The valence and conduction bands of calcium chloride are separated by 10.5 eV.

It takes 3.62 eV to lift an electron across the band gap of RbPb2Cl2Br3.

What is the band gap of Ba1.724H2.447Cl? It is approximately 3.1 eV.

The valence and conduction bands of RhSeCl are separated by around 1.4 eV.

Lead chlorofluoride (PbClF) is an insulator. Its band gap is 5.2 eV.

For Ca2BN2Cl, $E_g$ = 3.99 eV.

Consider Cs2Tl2Cl6, which has a band gap of 2.5 eV.

CsPb2Cl0.93Br4.07 is characterized by a band gap of approximately 3.88 eV.

The valence and conduction bands of CuBiSeCl2 are separated by approximately 1.33 eV.

The valence and conduction bands of Cd2P3Cl are separated by about 1.87 eV.